Values from experiment

## PrV2BiO8 (I41/amd)
Measured results
unit cell: c = 6.462 Å

## C6H6O2N2S (P-1, 293 K)
Measured results
unit cell: 10.93 Å³ per atom